Values from experiment

- Mn3Cu0.5Ge0.5N0.86 (Pm-3m, 295 K): unit cell (experimental) a = 3.911 Å
- Na4FeO3 (Cc): unit cell (experimental) 14.99 Å³ per atom
- LaGa (Cmcm): unit cell (experimental) a = 4.493 Å
- Ba3Zr2S7 (I4/mmm, 295 K): unit cell (experimental) a = 4.998 Å, c = 25.502 Å, 26.55 Å³ per atom